NiMn is metallic, so its band gap is 0 eV.

The valence and conduction bands of BaMn₂As₂ are separated by 0.86 eV.

The band gap of MnP₄ (C2/c) is 0.28 eV.

Mn₄Ta₂O₉ possesses a band gap of approximately 3.5 eV.

Mn₂CoGa is a metal (E_g = 0 eV).

With a band gap of 2.19 eV, Cs₂MnP₂Se₆ is a semiconductor.